Measured properties

Researchers measured NaZr2MnF11 (C2/m, 293 K) and found that its unit cell is 14.37 Å³ per atom.
Researchers measured AgPb22SbTe24 (Fm-3m, NaCl-type (rock salt), Ag/Sb/Pb disordered on cation site) and found that its unit cell is a = 6.437 Å.
When BaTl2Hg2 (P42/mnm, 293 K) is measured, the unit cell is a = 10.606 Å, c = 5.159 Å, 29.02 Å³ per atom.
When H7NO6 (P212121) is measured, the unit cell is a = 3.436 Å, b = 9.485 Å, c = 14.684 Å, 8.54 Å³ per atom.
Researchers measured NbO2 (I41/a) and found that its unit cell is a = 13.66 Å, c = 5.964 Å, 11.59 Å³ per atom.
Researchers measured Ca0.94Fe0.06O (Fm-3m) and found that its unit cell is a = 4.788 Å.
When LaRuSi3 (I4mm, 300 K) is measured, the unit cell is a = 4.264 Å.
When K2TaF7 (P21/c) is measured, the unit cell is 15.84 Å³ per atom.